Band gap
- bismuth silicon oxide (Bi12SiO20): 3.25 eV
- Na4MgSi2Se6: 2.85 eV
- YCo9Si4: 0 eV
- Ag2PbSiS4: 1.87 eV
- elemental silicon (Si): 1.12 eV
- CFe2Si2Y2: 0 eV